Bandgap
- CsPbBr1.5Cl1.5: 2.72 eV
- CsNdTa2O7: 4.4 eV
- CsSn2Br5: 3.3 eV
- CsAgSe4: 1.63 eV